HoMo6S8 has a bandgap of 0 eV. It is a metal. The bandgap of HoFeO3 is approximately 2.07 eV. Cu2HgSnSe4's bandgap is 0.17 eV. CuHgSCl is a semiconductor. Its bandgap is approximately 1.52 eV.